Table 6. Forbidden gap of some solids
Material	Eg (eV)
LLF (LiLuF4)	11.0
LuB2Ru3	0
LuRh2	0
LSO	6.6
LuAl3	0
LuNi4P2	0
LuGe2	0
B2LuOs	0
LuFe2O4	0.5
Ba3Lu4O9	5.64